| Crystal | $E_g$ (eV) |
|---|---|
| osmium diboride (OsB₂) | 0 |
| Os₂Nb | 0 |
| NpOs₂ | 0 |
| cadmium osmate (Cd₂Os₂O₇) | 0.08 |
| AlOs | 0 |
| LaOs₄P₁₂ | 0 |